For PbSbO₂Br, the band gap is about 2.67 eV.

CuSe₃Br is a semiconductor with a band gap of around 2.0 eV.

The conduction band of K₂PdBr₄ lies about 1.82 eV above its valence band.

The band gap in Cs₂TeBr₆ amounts to approximately 2.2 eV.